It takes approximately 3.44 eV to lift an electron across the bandgap of InPS4. Cu2CdGeS2.4Se1.6 (Eg = 1.75 eV) is a semiconductor. AgHgPS4 exhibits a bandgap of approximately 2.63 eV. Ag2SrGeS4's bandgap is 1.73 eV.